Sr₂Co(BO₃)₂ is a wide-gap material whose bandgap is 3.5 eV.

Uranium tetraboride (UB₄) is a metal ($E_g$ = 0 eV).

The conduction band of B (β-rhombohedral) lies 1.56 eV above its valence band.

B₄Ru₄Sc has no bandgap: it is a metal.

KSr₄B₃O₉ has a bandgap of 3.91 eV.

The bandgap in magnesium heptaboride amounts to 1.9 eV.